For Sr₂Si₅N₈, E_g = 4.68 eV. The band gap in Sr3.00N0.97O0.050Bi1.060 amounts to around 0.89 eV.